Gadolinium orthoaluminate is known to have an energy gap of 7.08 eV. Take the energy gap of Al0.4Ga0.6Sb to be around 1.16 eV.